K2Ag2GeSe4 is a semiconductor with a bandgap of about 2.0 eV.

SrCdGeSe4 possesses a bandgap of about 1.9 eV.

For Ge0.946Sn0.054, the bandgap is around 0.61 eV.

What is the bandgap of Pb2GeS4? It is 2.29 eV.